The valence and conduction bands of SrPd3O4 are separated by about 0.22 eV.

PdSbTe is a metallic conductor, and has no band gap.

Consider PdS, which has a band gap of around 1.6 eV.

ScPdSb is a narrow-gap material whose band gap is about 0.23 eV.